LiYF4
Band gap: 10.3 eV

Bi7O5F11
Band gap: 4.05 eV